E_g(Mg3(VO4)2) = 3.85 eV.

It takes 1.92 eV to lift an electron across the band gap of Cs2MgSn3Se8.

The band gap of Pb3MgNb2O9 is 3.41 eV.

Sr2Mg(BO3)2's band gap is 7.21 eV.

Mg0.27Zn0.73O is a wide-gap material. Its band gap is 3.92 eV.

Zn0.5Mg0.5Ga2O4 has a band gap of 4.75 eV.